PbI2 has a band gap of approximately 2.32 eV.

The band gap of PbTe (0.31 eV) is narrower than that of Pb2BO3Br (3.33 eV).

The band gap in Tl4PbI6 amounts to 2.35 eV.

Tl4PbSe3 is known to have a band gap of 0.34 eV.

PbTe0.6Se0.35S0.05 has a band gap of around 0.31 eV.